| Material | $E_g$ (eV) |
|---|---|
| UIn3 | 0 |
| UB2C | 0 |